Table 5. Band gap of some solids
Material	Eg (eV)
Zn0.9Ga0.1N0.1O0.9	2.82
ZnSc₂Se₄	1.35
SrZnSiSe₄	1.93
Cu2ZnSnS0.92Se3.08	1.19